{"formula": "Al0.3Fe0.7OOH (Pmn21, delta-AlOOH type): K' from third-order Birch-Murnaghan fit", "source": "experimental", "value [1]": 4.04}
{"formula": "Ti (P6/mmm, powder): Axial ratio c/a of omega-Ti at 16 GPa and room temperature; it rises under pressure from 0.609 at ambient pressure, the a axis being more compressible than the c axis", "source": "experimental", "value [1]": 0.613}